Values from experiment

composition, source, electronic permittivity
"InSe (R3m, in the basal plane)", measured, 7.4
"Mg2Si (Fm-3m, 300 K)", measured, 13
"BaF2 (Fm-3m, 295 K)", measured, 2.1
La2O2S (P-3m1), measured, 4.7